Forbidden gap
- CsCuCe2S6: 2.0 eV
- Ce3Br(SiS4)2: 2.82 eV
- CeRhSn2: 0 eV
- CeClO: 3.05 eV
- CePt2In7: 0 eV
- Ce2SiS5: 2.34 eV